Measurements on VNi2 (Immm, from the experimental phase diagram) yield an order-disorder temperature of 1195 K.

By experiment, one obtains for FeCo (Pm-3m) an order-disorder temperature of 1003 K.